Reported measurements

formula, source, highest magnon energy [meV]
"BaMn2Bi2 (I4/mmm, at 4 K, by inelastic neutron scattering, on coaligned single crystals)", lab-measured, 55
"TiNiO3 (R-3, at 2.4 K, by inelastic neutron scattering, on a single crystal)", lab-measured, 3.7